[measured] KPH2O4 (P212121): unit cell = a = 6.945 Å, b = 7.434 Å, c = 7.434 Å, 11.99 Å³ per atom
[measured] C3HONCl (P-1, 173 K): unit cell = 13.42 Å³ per atom
[measured] Zn3P2H10C4N10O8 (C2/c, 296 K): unit cell = 9.92 Å³ per atom
[measured] C18H30CuN4 (C2/c, 293 K): unit cell = 8.86 Å³ per atom
[measured] LaMn2Si0.36Ge1.64 (I4/mmm, 295 K): unit cell = a = 4.181 Å, c = 10.891 Å
[measured] LuS (Fm-3m): unit cell = a = 5.32 Å, 18.82 Å³ per atom
[measured] PbH4C4O6 (P212121, 296 K): unit cell = a = 7.989 Å, b = 8.343 Å, c = 8.841 Å, 9.82 Å³ per atom
[measured] C15H7Cl2N4O2 (P21/c, 293 K): unit cell = b = 10.105 Å
[measured] K5AgN2O4 (Pbam): unit cell = a = 7.158 Å, b = 13.931 Å, c = 5.394 Å, 22.41 Å³ per atom
[measured] Sn3Pt2 (P63/mmc): unit cell = a = 4.334 Å, c = 12.96 Å, 21.08 Å³ per atom
[measured] CsCrI3 (P63/mmc): unit cell = a = 8.107 Å, c = 6.917 Å
[measured] Gd3Te2Li3O12 (Ia-3d, powder, cubic garnet, 300 K): unit cell = a = 12.394 Å
[measured] Cs3AlF6 (C2/m, 300 K): unit cell = a = 11.274 Å, b = 19.502 Å, c = 11.325 Å
[measured] NdGeBO5 (P21/c): unit cell = 11.85 Å³ per atom
[measured] CdH14C4N2Cl4 (P21/c, 293 K): unit cell = 11.84 Å³ per atom
[measured] Na5NbO5 (C2/c): unit cell = 13.87 Å³ per atom
[measured] KEuPSe4 (P21/m, 173 K): unit cell = 29.30 Å³ per atom
[measured] Dy3InN (Pm-3m): unit cell = a = 4.785 Å
[measured] CuCrO2 (R-3m, 3-layer polytype, powder): unit cell = a = 2.974 Å
[measured] PdF2 (Pa-3): unit cell = a = 5.329 Å
[measured] LaSi2 (I41/amd): unit cell = a = 4.3 Å, c = 13.84 Å
[measured] La2NiRuO6 (P21/c): unit cell = 12.25 Å³ per atom
[measured] Zn0.955Ga0.03S (F-43m): unit cell = a = 5.405 Å
[measured] ZnS (R3m): unit cell = a = 3.82 Å, c = 187.8 Å, 19.78 Å³ per atom